Table 9. Band gap of some solids
Material	E_g (eV)
SrGeOS2	3.9
NaIn0.9Fe0.1O2	2.8
MnCr2O4	2.5
BaMoO4	4.43
K2Ti4O9	3.54
BaAl2O4	5.8
Sr2MnGe2OS6	3.2
Ca2Ge7O16	5.5
Cd3Se3O10	4.39
Sr3Al2O6	6.3